Table 1. Energy gap of some solids
Material	Eg (eV)
Ti₄O₇	0.25
Ti₂InC	0
RuTi	0
Y0.667Cu3Ti4O12	1.8
Cu₂Tl₂SnS₄	1.4
LaTl₃	0